The conduction band of Pb4SCl6 lies 2.5 eV above its valence band. The valence and conduction bands of Ba1.724H2.447Cl are separated by 3.1 eV. Take the gap of Hg3S2Cl2 to be 2.56 eV. Rb4CuSb2Cl12 is a semiconductor with a gap of 0.9 eV.